| Material | Eg (eV) |
|---|---|
| Ba3Si6O12N2 | 5.25 |
| SrSi6N8 | 3.6 |
| Hg(CNO)2 | 4.4 |
| BaSiN2 | 4.1 |
| thorium(IV) nitride | 1.7 |
| Sr(ZnN)2 | 1.6 |
| LaPtBN | 0 |
| Li0.9Zn0.1Ge1.9Ga0.1N3 | 3.72 |
| C16H24Cl4CuN2 | 2.53 |
| ThNiAsN | 0 |